ZnSnP2 (chalcopyrite) is characterized by a bandgap of 1.66 eV.

Cu3Sn has a bandgap of 0 eV. It is a metal.

CsGaSnS4 possesses a bandgap of around 3.02 eV.

CsSnCl0.3Br2.7 is a semiconductor with a bandgap of 1.87 eV.

InTlSnS4 exhibits a bandgap of 1.8 eV.

C16H22Cl6F2N2Sn is characterized by a bandgap of 4.24 eV.